Table 4. Band gap of some solids
Material	$E_g$ (eV)
AgCd2GaSe4	1.7
CdP2	2.02
AgCdAsS3	2.2
CdSe	1.74
CdCr2Se4	1.3
Li2CdSiS4	3.76